Reported measurements

Measurements on TiSi2 (Fddd) yield a plasma energy of 4.2 eV. Measurements on Mo (Im-3m) yield a plasma energy of 7.46 eV. Measurements on In (I4/mmm) yield a plasma energy of 10.9 eV. Measurements on Zr0.68Ti0.32N (Fm-3m, film) yield a plasma energy of 7.6 eV. By experiment, one obtains for BaFe2As2 (Fmmm, in the basal plane, 5 K) a plasma energy of 0.632 eV. By experiment, one obtains for MoN0.98 (Fm-3m, film, 295 K) a plasma energy of 9.69 eV. By experiment, one obtains for W (Im-3m, 295 K) a plasma energy of 6.2 eV. By experiment, one obtains for PtSi (Pnma, film) a plasma energy of 3.69 eV. Measurements on CeRhIn4.78Sn0.22 (P4/mmm) yield a plasma energy of 3.84 eV. By experiment, one obtains for LaFeAsO (P4/nmm, in the basal plane, 300 K) a plasma energy of 1.29 eV. Measurements on V2O3 (R-3c, in the basal plane, with a mid-infrared band fitted separately, at 200 K, from reflectance in the basal plane, on a single crystal) yield a plasma energy of 1.34 eV. By experiment, one obtains for Pd2Si (P-62m, film) a plasma energy of 3.63 eV. Measurements on MgB2 (P6/mmm, in the basal plane, 295 K) yield a plasma energy of 6.3 eV. By experiment, one obtains for Ni (Fm-3m) a plasma energy of 4.88 eV.